When In6Se7 (P21/m, thermal activation of intrinsic conductivity) is measured, the band gap is 0.52 eV. Researchers measured LaMnO3 (Pnma, perovskite, optical measurements) and found that its band gap is 1.1 eV. Researchers measured MnCd4Te5 (F-43m, UV-visible-NIR absorption edge) and found that its band gap is 1.72 eV. Researchers measured InSe (P63/mmc, as the energy of the lowest free exciton, at 17 K, by optical absorption, on a single crystal) and found that its band gap is 1.34 eV. Researchers measured PbS (Fm-3m, nanostructure, 5.9 nm) and found that its band gap is 0.64 eV. When Cd0.95Be0.05Te (F-43m, piezoelectric photothermal spectroscopy) is measured, the band gap is 1.64 eV. When SrNdCuS3 (Pnma, powder, diffuse reflectance) is measured, the band gap is 1.94 eV. When GaN0.98Sb0.02 (P63mc, film, UV-Vis) is measured, the band gap is 2.0 eV. Researchers measured Mg(ScSe2)2 (Fd-3m, powder, optical absorption) and found that its band gap is 2.3 eV. Researchers measured Ga2Se0.3Te2.7 (F-43m, optical absorption edge) and found that its band gap is 1.15 eV. Researchers measured Cu2O (Pn-3m, film, cubic cuprite, XPS and BIS) and found that its band gap is 2.4 eV. When BiOBr (P4/nmm, powder, tetragonal BiOBr, UV-Vis diffuse reflectance) is measured, the band gap is 2.85 eV.